Na2ZnSn2S6 has a wider bandgap (2.71 eV) than TlBiP2S6 (1.81 eV). CdDy2S4 is a semiconductor whose bandgap is approximately 2.5 eV. For Hg7InS6Cl5, $E_g$ = 2.54 eV.